Mg2SiO4 (Pnma): Linear compressibility of forsterite along its longest axis (10.20 A; b in Pbnm, a in Pnma): fractional shortening per GPa of hydrostatic pressure, linear fit over 0-17.2 GPa at room temperature; positive means the axis shrinks | measured | value 2.7 1e-3 1/GPa
Mg2SiO4 (Imma): Mean linear compressibility of the c axis (about 8.26 Å), -(1/c)dc/dP, under hydrostatic pressure from 0 to 7.3 GPa; positive means the axis shortens | measured | value 2.22 1e-3 1/GPa